TbP (Fm-3m, give or take 0.23, at 1.5 K, by neutron diffraction, on a single crystal, for Tb) by measurement -> ordered moment 6.68 μB
SrRuO3 (Pnma, powder, for Ru) by measurement -> ordered moment 1.4 μB
CaCoGe2O6 (C2/c, powder, for Co, 1.4 K) by measurement -> ordered moment 3.28 μB
HoFe10Mo2 (I4/mmm, for Ho, 6 K) by measurement -> ordered moment 10.1 μB
CsNiCl3 (P63/mmc, for Ni) by measurement -> ordered moment 0.9 μB
V3O5 (P2/c, powder, for V, 1.5 K) by measurement -> ordered moment 0.67 μB
SrFe2As2 (Fmmm, orthorhombic (low temperature), for Fe) by measurement -> ordered moment 0.94 μB
LuFeO3 (P63cm, at 6 K, by neutron diffraction, on a bulk sol-gel sample, for Fe) by measurement -> ordered moment 2.84 μB
CsMnSb (P4/nmm, powder, for Mn, 10 K) by measurement -> ordered moment 4.31 μB
RuP3SiO11 (R-3c, at 0.08 K, by neutron diffraction, on a powder, for Ru) by measurement -> ordered moment 0.35 μB
EuFe2As2 (Fmmm, orthorhombic distorted ThCr2Si2-type, for Fe) by measurement -> ordered moment 0.99 μB
YNi3 (R-3m, for Ni) by measurement -> ordered moment 0.057 μB
CsMnP (P4/nmm, powder, for Mn, 5 K) by measurement -> ordered moment 3.55 μB
CeRhSi3 (I4mm, tetragonal noncentrosymmetric I4mm, for Ce) by measurement -> ordered moment 0.1 μB
TbCo4B (P6/mmm, for Co) by measurement -> ordered moment 1.6 μB
UIr (P21, monoclinic, for U) by measurement -> ordered moment 0.6 μB
NaFe4Sb12 (Im-3, for Fe) by measurement -> ordered moment 0.25 μB
TbTiSi (P4/nmm, give or take 0.3, at 2 K, by neutron diffraction, on a powder, for Tb) by measurement -> ordered moment 8.5 μB
NdB2Rh3 (P6/mmm, for Nd) by measurement -> ordered moment 2.5 μB
MnSb2O6 (P321, powder, trigonal chiral P321, for Mn, 2.6 K) by measurement -> ordered moment 4.6 μB
LuFe4Ge2 (Pnnm, powder, orthorhombic low-temperature phase, for Fe) by measurement -> ordered moment 0.44 μB
Hf(MnSn)6 (P6/mmm, at 2 K, by neutron diffraction, for Mn) by measurement -> ordered moment 2.18 μB
LiVGe2O6 (P21/c, powder, monoclinic pyroxene, antiferromagnetic, for V) by measurement -> ordered moment 1.14 μB
MnNiSb (F-43m, for Mn, 15 K) by measurement -> ordered moment 3.79 μB